Values from experiment

- AuIn2 (Fm-3m): melting point (measured) 814 K